Laboratory data

Na2CuH6C2O9 (P21/c) was studied experimentally, and its unit cell equals 10.16 Å³ per atom.
Nd3SiS6Cl (Pnma) was studied experimentally, and its unit cell equals a = 12.403 Å, b = 10.358 Å, c = 16.164 Å, 23.60 Å³ per atom.
As measured, TmCuAs2 (P4/nmm, 295 K) is found to have a unit cell of a = 3.854 Å, c = 9.778 Å, 18.15 Å³ per atom.
Cs2PtI6 (Fm-3m, powder) was studied experimentally, and its unit cell equals a = 11.37 Å.
Th2Fe12As7 (P-6) was studied experimentally, and its unit cell equals a = 9.551 Å, c = 3.865 Å.
BaRh2P2 (I4/mmm, ThCr2Si2-type tetragonal) was studied experimentally, and its unit cell equals a = 3.931 Å, c = 12.574 Å.
H10PtC6N2Cl2 (P21/c, 293 K) was studied experimentally, and its unit cell equals 11.60 Å³ per atom.
As measured, Mn2.9Ga (I4/mmm, 300 K) is found to have a unit cell of a = 3.907 Å, c = 7.1 Å.
As measured, C4H4F2NO2 (C2/m, 293 K) is found to have a unit cell of 9.36 Å³ per atom.
C8H6Cl4CuN4 (P21/c, 123 K) was studied experimentally, and its unit cell equals 12.70 Å³ per atom.
Nb0.6Ta0.4Se2 (P63/mmc) was studied experimentally, and its unit cell equals a = 3.441 Å, c = 12.62 Å.
As measured, C4H6N2S3 (P21/c, 3-layer polytype, 295 K) is found to have a unit cell of a = 9.351 Å, b = 22.412 Å, c = 7.668 Å.
As measured, CsEuP4O12 (P21/c, 293 K) is found to have a unit cell of 13.85 Å³ per atom.
As measured, NdInAu2 (Fm-3m) is found to have a unit cell of a = 7.03 Å, 21.71 Å³ per atom.
PbS (C2/m) was studied experimentally, and its unit cell equals 49.93 Å³ per atom.
Rb2TbO3 (Cmc21) was studied experimentally, and its unit cell equals a = 10.91 Å, b = 7.39 Å, c = 6.099 Å, 20.49 Å³ per atom.
PbZnVO(PO4)2 (Pbca, powder, orthorhombic layered vanadium phosphate) was studied experimentally, and its unit cell equals a = 8.763 Å, b = 9.072 Å, c = 18.07 Å.
MnInCu2 (Fm-3m) was studied experimentally, and its unit cell equals a = 6.187 Å, 14.80 Å³ per atom.
As measured, GdNi4Ga (P6/mmm, powder, hexagonal CaCu5 type, 300 K) is found to have a unit cell of a = 4.961 Å, c = 4.038 Å.
As measured, CoHg(SCN)4 (I-4) is found to have a unit cell of a = 11.109 Å.
As measured, LaPtSi3 (I4mm, powder, tetragonal BaNiSn3-type, 300 K) is found to have a unit cell of a = 4.347 Å, c = 9.637 Å.
C14H10Cl4FeS9 (P-1, 296 K) was studied experimentally, and its unit cell equals 15.59 Å³ per atom.
ErSi2Ni10 (P4/nmm) was studied experimentally, and its unit cell equals a = 8.168 Å, c = 4.656 Å, 11.95 Å³ per atom.
As measured, CaRhO3 (Cmcm, powder) is found to have a unit cell of a = 3.101 Å, b = 9.855 Å, c = 7.264 Å.
EuHo2O4 (Pnma, powder) was studied experimentally, and its unit cell equals b = 3.411 Å.
C6H7O2N2Cl (P-1, 293 K) was studied experimentally, and its unit cell equals 10.64 Å³ per atom.
SrMo6S8 (R-3) was studied experimentally, and its unit cell equals a = 9.204 Å, c = 11.539 Å, 18.81 Å³ per atom.
As measured, UAsS (P4/nmm) is found to have a unit cell of a = 3.86 Å, c = 8.128 Å, 20.18 Å³ per atom.
As measured, ZnS (F-43m) is found to have a unit cell of a = 5.475 Å, 20.51 Å³ per atom.
TeMo5O16 (P21/c) was studied experimentally, and its unit cell equals 13.43 Å³ per atom.
ZnAl2Se4 (I-4, powder) was studied experimentally, and its unit cell equals a = 5.556 Å, c = 10.89 Å.
As measured, LaMg2Ni (Cmcm) is found to have a unit cell of a = 4.227 Å, b = 10.303 Å, c = 8.36 Å.